NaInSnS4
Forbidden gap: 2.4 eV

Na3Sb
Forbidden gap: 1.1 eV

NaZrCuSe3
Forbidden gap: 1.0 eV

NaHfCuSe3
Forbidden gap: 1.3 eV

NaRhO2
Forbidden gap: 1.8 eV

Cs2NaScI6
Forbidden gap: 3.1 eV

K2Na2Sn3S8
Forbidden gap: 2.38 eV

NaI
Forbidden gap: 5.9 eV

NaCl
Forbidden gap: 8.7 eV

Cs2NaInCl6
Forbidden gap: 4.9 eV